The forbidden gap is 1.5 eV for AgPbSbS3, 0 eV for CdAg, 2.8 eV for AgF and 3.4 eV for Li0.6Ag0.4GaS2.